Band gap
- BaAlGe: 0 eV
- BaGeOS₂: 4.43 eV
- Ba₂V₂O₇: 3.09 eV
- BaCrO₄: 2.63 eV
- BaSe: 3.7 eV
- Ba₂TeO: 2.93 eV